CsCdGdSe₃ is characterized by a gap of 2.6 eV. The accepted value for the gap of Gd₂SO₂ is approximately 4.6 eV. The gap of Gd1.05Sc0.95Se3 (1.2 eV) is narrower than that of Gd₂TiZnO₆ (3.8 eV). For CsZnGdTe₃, the gap is 2.12 eV. For Gd₄Sb₃, the gap is zero. Gd₂Sn₂O₇ is known to have a gap of approximately 4.9 eV. What is the gap of Gd? It has none, as it is a metal. With a gap of approximately 5.96 eV, Gd₃Ga₃Al₂O₁₂ is an insulator. Take the gap of Gd₄O₄Se₃ to be approximately 1.46 eV.